Some typical values of the energy gap are 3.21 eV for Ti0.995V0.005O2 and 3.8 eV for lutetium orthovanadate.